Laboratory data

| composition | standard entropy [J/(mol K)], experimental |
|---|---|
| AgCNO (P21/m, 298 K) | 121 |
| ThO2 (Fm-3m, 298.15 K) | 65 |
| FeCO3 (R-3c, powder, calcite type, 298 K) | 95 |
| ZnFe2O4 (Fd-3m, 298.15 K) | 151 |
| Na (Im-3m, 298.15 K) | 51 |